Table 2. Band gap of some solids
Material	Eg (eV)
Sr₃Sc₂Ag₂Se₂O₅	2.4
silver chromate	1.8
Ag₆Ge₁₀P₁₂	0.76
silver(II) fluoride (AgF₂)	2.2
Cs₂Ag₂SnS₄	2.72
silver metagermanate	1.8